Some typical values of the energy gap are 3.38 eV for ZnSb2O6, 2.7 eV for ZnSe, 2.26 eV for ZnTe, 4.75 eV for ZnI2, 2.6 eV for K3Rb3Zn4Sn3Se13, 4.75 eV for Zn0.5Mg0.5Ga2O4, 2.84 eV for Zn5In2S8, 3.6 eV for Na2Zn2S3, 1.7 eV for ZnMn2O4 and 2.6 eV for MnZn(GeN2)2.